Reported measurements

- Au (Fm-3m): Volume size factor of Ag dissolved in fcc gold, (1/V)(dV/dx) = (3/a)(da/dx) as the Ag atomic fraction x goes to zero, at room temperature. Negative means that dilute Ag contracts the gold lattice: value (lab-measured) -0.0064 fractional volume change per unit Ag atomic fraction